Q: What saturation moment per atom has been measured for EuFe0.25Ru1.75As2 (I4/mmm, 2 K)?
A: 1.352 μB.